The valence and conduction bands of PbHg₃Ti₄O₁₂ are separated by 2.12 eV. The valence and conduction bands of Sr₂TiO₃F₂ are separated by approximately 3.36 eV. With a band gap of about 1.63 eV, SrTiN₂ is a semiconductor. Pentatitanium trisilicide has a band gap of 0 eV. It is a metal.